Measured properties

formula & method & formation enthalpy [kJ/mol] \\
\hline
Mg2SiO4 (Pnma, 298 K) & experiment & -2180 \\